Measurements on SmFeO3 (Pnma, powder, 301 K) yield a unit cell of b = 7.71 Å. By experiment, one obtains for Li2WO4 (R-3) a unit cell of a = 14.36 Å, c = 9.6 Å, 13.6 Å³ per atom. Measurements on YCu (Pm-3m, 300 K) yield a unit cell of a = 3.48 Å. Measurements on ZnV2O6 (C2/m, powder) yield a unit cell of a = 9.24 Å, b = 3.53 Å, c = 6.57 Å.